When GaSe (P-6m2, epsilon (2H) layered polytype, optical absorption) is measured, the band gap is 1.9 eV.
When BaO (Fm-3m) is measured, the band gap is 4.0 eV.
Researchers measured LiBr (Fm-3m) and found that its band gap is 7.6 eV.
Researchers measured GaTe (C2/m, film, 27 nm, free-exciton peak in time-resolved micro-photoluminescence, 10 K) and found that its band gap is 1.8 eV.